Values from experiment

[experimental] Y3Al5O12 (Ia-3d, 296 K): unit cell = a = 12.006 Å, 10.82 Å³ per atom
[experimental] PuPd5Al2 (I4/mmm): unit cell = c = 14.843 Å
[experimental] Rb2MnCl3Br (I4/mmm, powder): unit cell = a = 5.06 Å, c = 16.588 Å
[experimental] Mn3Cu0.5Rh0.5N0.87 (Pm-3m, 295 K): unit cell = a = 3.934 Å
[experimental] C29H22F2N4O (P-1, 293 K): unit cell = 10.56 Å³ per atom
[experimental] UCoC6O14 (P-1, 293 K): unit cell = 15.39 Å³ per atom
[experimental] Sb2Pd (Pa-3): unit cell = a = 6.462 Å
[experimental] YbBi2ClO4 (P4/mmm): unit cell = a = 3.827 Å, c = 8.856 Å, 16.21 Å³ per atom
[experimental] H11C4NO2 (P21/c, 200 K): unit cell = 7.95 Å³ per atom
[experimental] K4CuP6H8O22 (P21/c): unit cell = 12.52 Å³ per atom
[experimental] Sr0.99875Eu0.00125H0.5F1.5 (Fm-3m): unit cell = a = 5.811 Å
[experimental] Yb3Ge8 (P-1): unit cell = 21.10 Å³ per atom
[experimental] Tb2O2S (P-3m1, powder): unit cell = a = 3.824 Å
[experimental] CeVO4 (I41/amd, powder, zircon): unit cell = a = 7.377 Å, c = 6.485 Å
[experimental] AgH8C3SN2O3F3 (Pnma, 298 K): unit cell = a = 8.711 Å, b = 10.05 Å, c = 10.224 Å, 10.66 Å³ per atom
[experimental] MnCoNiSn (Fm-3m): unit cell = a = 6.025 Å
[experimental] Tb3Ni6Al2H0.3 (Im-3m): unit cell = a = 8.93 Å
[experimental] C4H2BrO (C2/c, 200 K): unit cell = 13.29 Å³ per atom
[experimental] N2H8PO3F (P21/c, 230 K): unit cell = 8.91 Å³ per atom
[experimental] KMgSb (P4/nmm): unit cell = a = 4.812 Å, c = 8.202 Å
[experimental] Fe2.60Al0.21O4 (Fd-3m): unit cell = a = 8.356 Å
[experimental] SiH9C3NO (P21/c, 293 K): unit cell = 10.21 Å³ per atom
[experimental] TaAlCo2 (Fm-3m, powder): unit cell = a = 5.931 Å
[experimental] GdMgPd (P-62m): unit cell = a = 7.501 Å, c = 4.041 Å, 21.88 Å³ per atom